Experimental results

compound, source, formation enthalpy [kJ/mol]
"LaPO4 (P21/c, powder, 298 K)", lab-measured, -1994
Mg2C3 (Pnnm), lab-measured, 79.5
"K2C2O4 (Pbam, powder, 298.15 K)", lab-measured, -1347
"Li3AlN2 (Ia-3, 298 K)", lab-measured, -568
"CoF2 (P42/mnm, powder, 298 K)", lab-measured, -674
"KBrO3 (R3m, 298.15 K)", lab-measured, -360.2
Ba2YCu3O7 (Pmmm), lab-measured, -2660
TbFeO3 (Pnma), lab-measured, -1384
"NaYF4 (P-6, 298 K)", lab-measured, -2311
"CuH6SO7 (Cc, at 298 K)", lab-measured, -1685
AgReO4 (I41/a), lab-measured, -735.8
"LiNiO2 (R-3m, powder, 298 K)", lab-measured, -593.2
"K2S2 (P-62m, powder, 298.15 K)", lab-measured, -432
"Cd3Pr (Fm-3m, 298 K)", lab-measured, -155.2
"PrPO4 (P21/c, powder, 298 K)", lab-measured, -1983
"Ga2S3 (Cc, 298 K)", lab-measured, -516
"USb2 (P4/nmm, at 298 K, from a table of recommended values)", lab-measured, -176
"AuCu3 (Pm-3m, 320 K)", lab-measured, -29
"RhO2 (P42/mnm, extrapolated from measurements at 850 to 1,050 K, at 298 K, from a solid-state electrochemical cell's emf)", lab-measured, -245
"ErPt3 (Pm-3m, give or take 0.019, by direct synthesis calorimetry)", lab-measured, -370
"Al4C3 (R-3m, powder, 298.15 K)", lab-measured, -223.4
"Tm2O3 (Ia-3, powder, 298 K)", lab-measured, -1889
"LiCl (Fm-3m, 298 K)", lab-measured, -409
"LiZnN (F-43m, powder)", lab-measured, -137
"UO2 (Fm-3m, 298 K)", lab-measured, -1085
"Ba3Si4 (P42/mnm, powder)", lab-measured, -354.9
"HfO2 (P21/c, 298 K)", lab-measured, -1145
"C5H4O3 (P-1, 298.15 K)", lab-measured, -498.6
"FeC2O4 (P21/c, powder)", lab-measured, -921.2
HfNi3 (P63/mmc), lab-measured, -200
"Ca5Si3 (I4/mcm, give or take 0.036, at 298 K, from vapour pressures by Knudsen effusion)", lab-measured, -442
"Cu12Sb4S13 (I-43m, at 298 K, by electromotive force measurements)", lab-measured, -929